Pb₂V₃Se₅O₁₈
Band gap: 3.14 eV

PbCO₃
Band gap: 4.4 eV

PbTe0.6Se0.35S0.05
Band gap: 0.31 eV

Pb₂As₂S₅
Band gap: 1.64 eV

Rb₄Pb(PSe₄)₂
Band gap: 2.22 eV

Pb3.0SBr1.2I2.8
Band gap: 2.26 eV

LaPb₃
Band gap: 0 eV

CsPbBr0.9Cl2.1
Band gap: 2.72 eV

Sr0.25Pb1.75GeSe4
Band gap: 1.45 eV

Mg₃Pb₃TeP₂O₁₄
Band gap: 4.96 eV